Experimental results

When CuTe (Pmmn) is measured, the unit cell is a = 3.155 Å, b = 4.092 Å, c = 6.956 Å, 22.45 Å³ per atom.
When Fe0.25Mg0.75Sb2O4 (P42/mbc, 300 K) is measured, the unit cell is a = 8.503 Å, c = 5.925 Å.